According to lab measurements, Cu3Sb0.96P0.04S4 (I-42m) has a unit cell of a = 5.38 Å, c = 10.73 Å. In the laboratory, AgAu (Fm-3m) shows a unit cell of a = 4.08 Å.